Ag₆PS₅Br has a wider band gap (1.95 eV) than Re₆S₈Br₂ (1.7 eV). The conduction band of AgBr0.75I0.25 lies approximately 2.45 eV above its valence band. Cs3Bi1.34Sb0.66Br9's band gap is approximately 2.49 eV.